Laboratory data

Researchers measured Cd0.91Al0.09O (Fm-3m, film) and found that its unit cell is a = 4.676 Å. When ScMn2SbO6 (R3, powder, 300 K) is measured, the unit cell is a = 5.342 Å, c = 14.06 Å. When NaSbCO2F3 (C2/c) is measured, the unit cell is 13.81 Å³ per atom. Researchers measured CsPr2Ag3Te5 (Cmcm, 293 K) and found that its unit cell is a = 4.62 Å, b = 16.232 Å, c = 18.835 Å, 32.10 Å³ per atom. Researchers measured Eu2CdAs2 (Cmc21) and found that its unit cell is a = 4.442 Å, b = 16.847 Å, c = 7.498 Å. When TlAuF6 (P41212) is measured, the unit cell is a = 5.732 Å, c = 27.804 Å, 14.27 Å³ per atom. When SnS0.77Se0.23 (Pnma) is measured, the unit cell is a = 11.275 Å, b = 3.998 Å, c = 4.368 Å. Researchers measured RbBH4 (Fm-3m, powder, 295 K) and found that its unit cell is a = 7.029 Å.